Band gap
- Cu2I2Se6: 1.95 eV
- Tl6SI4: 2.04 eV
- CsIO3: 4.2 eV
- AgBr0.75I0.25: 2.45 eV